Band gap
- Ge₅Ir₃Y₂: 0 eV
- ErIr₄B₄: 0 eV
- La₃Ir₃O₁₁: 0.06 eV
- Ir₂Si₂Th: 0 eV
- Bi₂Ir: 0 eV
- Ir₃La₇: 0 eV
- EuIr₄In₂Ge₄: 0.26 eV
- ThIr: 0 eV
- Ir₅Th: 0 eV
- Ir₆In₃₂S₂₁: 1.48 eV